Gd2SnSe5 and CaSnN2 have energy gaps of 1.7 and 2.3 eV, respectively. The accepted value for the energy gap of Ag2BaSnSe4 is about 1.42 eV. Cs2SnCl2.97Br3.03 has a 3.59 eV energy gap. UCoSn has an energy gap of 0 eV. It is a metal. For Ni3Sn4, the energy gap is zero. For SnS1.4Se0.6, Eg = 1.65 eV. The energy gap is 2.4 eV in SnI2, against 1.71 eV in SnS1.25Se0.75. Ag2BaSnS4 is a semiconductor. Its energy gap is 1.88 eV.